Table 9. Bandgap of some solids
Material	E_g (eV)
PtCo	0
Pb₄Pt	0
UPt₂	0
SrPt₂Sb₂	0
PtSn	0
Nb₃Pt	0
PtS₂	0.95
Li₂PtO₃	2.3
UPt₂Si₂	0
PtSi	0